Values from experiment

## Ba3U2P4O20 (P21/c, 193 K)
Measured results
unit cell: 14.91 Å³ per atom